The valence and conduction bands of CsZnHoTe3 are separated by 2.12 eV.

Zn2In2S5 is a semiconductor with a band gap of 2.62 eV.

Eg(Zn0.11Cd0.89Se) = 1.82 eV.

For BaLa2ZnO5, the band gap is 4.7 eV.

ZnDy2S4 is characterized by a band gap of 3.1 eV.

Another example is CsYbZnS3, with a band gap of about 2.61 eV.